Table 1. Energy gap of some solids
Material	E_g (eV)
Li₂ZnSnSe₄	2.0
ZnBi₁₂O₂₀	2.69
Li0.1Zn0.9Ge1.1Ga0.9N3	3.1
ZnSc₂Se₄	1.35
CaMg1.42Zn0.58N2	2.8
BaZn(TeO₃)Cl₂	4.48
IrZn₂	0
Zn0.97Cd0.03Se	2.66
ZnGaTe₂	1.2
Ni₃ZnN	0